Values from experiment

According to lab measurements, K2Ga2As3 (P21/c) has a unit cell of 25.95 Å³ per atom. According to lab measurements, KScF4 (C2/m, 293 K) has a unit cell of 16.71 Å³ per atom. According to lab measurements, CaCuP (P63/mmc, powder) has a unit cell of a = 4.06 Å, c = 7.811 Å. In the laboratory, BaFe2(P2O7)2 (C2/c, 298 K) shows a unit cell of a = 10.586 Å, b = 10.463 Å, c = 9.685 Å.